For Cs2NaScI6, the band gap is about 3.1 eV.

ScRuSi is metallic, so its band gap is 0 eV.